## TiCu (P4/nmm)
Experimental results
formation enthalpy: -22 kJ/mol

## NaN3 (R-3m)
Experimental results
formation enthalpy: 21 kJ/mol

## YAl2 (Fd-3m, give or take 0.026, at 298 K, by high-temperature Calvet calorimetry)
Experimental results
formation enthalpy: -160 kJ/mol

## AlNi (Pm-3m)
Experimental results
formation enthalpy: -133 kJ/mol

## ThNi5 (P6/mmm, give or take 0.02, by direct synthesis calorimetry)
Experimental results
formation enthalpy: -209 kJ/mol

## Ag9TlTe5 (R-3c, 298 K)
Experimental results
formation enthalpy: -207 kJ/mol

## AlNi3 (Pm-3m, give or take 0.017, at room temperature, by solution calorimetry)
Experimental results
formation enthalpy: -160 kJ/mol

## CuFeS2 (I-42d, 298.15 K)
Experimental results
formation enthalpy: -194 kJ/mol

## Ti5Ge3 (P63/mcm, powder, 298 K)
Experimental results
formation enthalpy: -558 kJ/mol

## LuClO (R-3m)
Experimental results
formation enthalpy: -987 kJ/mol

## YPt3 (Pm-3m)
Experimental results
formation enthalpy: -348 kJ/mol

## BiTeCl (P63mc, 298 K)
Experimental results
formation enthalpy: -165 kJ/mol

## MgSO4 (Cmcm, powder, 298.15 K)
Experimental results
formation enthalpy: -1290 kJ/mol

## MgSiO3 (Pbca, 298.15 K)
Experimental results
formation enthalpy: -1550 kJ/mol

## Zn2AsHO5 (Pnnm, powder, 298.15 K)
Experimental results
formation enthalpy: -1400 kJ/mol

## MoSi2 (I4/mmm, 298 K)
Experimental results
formation enthalpy: -137 kJ/mol

## PuBrO (P4/nmm, 298.15 K)
Experimental results
formation enthalpy: -870 kJ/mol

## Sc5Sb3 (Pnma, give or take 0.029, at 298 K, by direct synthesis calorimetry)
Experimental results
formation enthalpy: -763 kJ/mol

## Pb2Au (I4/mcm, at 298 K, by solution calorimetry in liquid lead)
Experimental results
formation enthalpy: -9.6 kJ/mol

## GaN (P63mc, 298 K)
Experimental results
formation enthalpy: -160 kJ/mol

## LiAlH4 (P21/c, 298 K)
Experimental results
formation enthalpy: -120 kJ/mol

## U3Si2 (P4/mbm, give or take 0.032, by high-temperature drop calorimetry)
Experimental results
formation enthalpy: -166 kJ/mol

## Li2Se (Fm-3m, 298 K)
Experimental results
formation enthalpy: -420 kJ/mol

## Mg3Bi2 (P-3m1, 298 K)
Experimental results
formation enthalpy: -150 kJ/mol